For OsV3, the forbidden gap is zero.

Cu3O4V's forbidden gap is 1.17 eV.